E_g(Hg3AsSe4Br) = 2.1 eV.

BiSBr's gap is 1.88 eV.

What is the gap of LaBrC? It has none, as it is a metal.

MgBr2 (E_g = 8.2 eV) is an insulator.

The conduction band of CsPb2Cl3.57Br1.43 lies approximately 4.1 eV above its valence band.

NbBr5 has a gap of 2.0 eV.